Band gap
- ScV0.4P0.6O4: 3.61 eV
- Cd0.45Mg0.55Se: 2.82 eV
- Tb4Ti(SeO)4: 0.33 eV
- cadmium selenochromite: 1.3 eV
- silver bismuth selenide (AgBiSe2): 0.6 eV
- barium triselenide: 1.6 eV